Laboratory data

compound	value (lab-measured) [eV/GPa]
CdGeAs2 (I-42d): Hydrostatic pressure coefficient of the band gap of CdGeAs2, dEg/dP (positive: the gap widens under compression)	0.093